| Crystal | Band-gap energy (eV) |
|---|---|
| MnSe | 2.5 |
| Pd17Se15 | 0 |